V (Im-3m, 295 K) by measurement -> linear thermal expansion coefficient 7.8 10⁻⁶/K